Energy gap
- YMo6S8: 0 eV
- MoN: 0 eV
- In2Mo15Se19: 0 eV
- FeZnMo3O8: 1.2 eV
- LaFe0.5Mo0.5O3: 2.03 eV
- MoP2: 0 eV
- ZrMo2: 0 eV
- Mo6S8: 0 eV
- SiMo3: 0 eV
- Mo3Ru: 0 eV